CeNi₅ is metallic, so its forbidden gap is 0 eV. The forbidden gap of Ce₂Zn₁₇ is 0 eV, as it is metallic. CePtAl₃ is metallic, so its forbidden gap is 0 eV. The forbidden gap in Ce₂S₃ amounts to 2.0 eV. CaCe₂S₄ (Eg = 2.15 eV) is a semiconductor. CeNiGe₂ is a metal, with no forbidden gap. CeCo₁₂B₆ is metallic, so its forbidden gap is 0 eV. It takes about 0.07 eV to lift an electron across the forbidden gap of Ce₃Sb₄Au₃. CeInPt₄ is a metal, with no forbidden gap. Ce(AgGe)₂ is a metal, with no forbidden gap.